Table 1. Energy gap of some solids
Material	$E_g$ (eV)
C4H8N2O3	4.95
SiHO0.14	2.47
C18H42Bi2I9N3	2.02
InOOH	3.7